| Material | Gap (eV) |
|---|---|
| TaBe12 | 0 |
| plutonium beryllide (PuBe13) | 0 |
| beryllium oxide (BeO) | 10.6 |
| uranium beryllide (UBe13) | 0 |
| vanadium dodecaberyllide (VBe12) | 0 |
| Nb3Be | 0 |
| NpBe13 | 0 |
| Bi2Te1.584S1.416 | 0.2 |
| BiOBr0.875I0.125 | 2.0 |
| sodium metabismuthate | 2.6 |